Bandgap
- Na2Nb4O11: 3.6 eV
- CsCa2Nb3O10: 3.65 eV